What is the band gap of La₃SnGa₅O₁₄? It is 4.6 eV. KLaGeS₄ is characterized by a band gap of 3.4 eV. The band gap in LaFS0.25Se0.75 amounts to 2.28 eV. For lanthanum monosulfide, the band gap is zero. Lanthanum monogermanide has no band gap: it is a metal. The band gap of LaNiAl is 0 eV, as it is metallic. The valence and conduction bands of lanthanum tungsten nitride are separated by 1.2 eV. Another example is La₃AsS₅Br₂, with a band gap of 2.83 eV. La₂TiZnO₆ is a wide-gap material with a band gap of around 3.9 eV. LiLa₃GeS₇ (E_g = 3.02 eV) is a wide-gap material.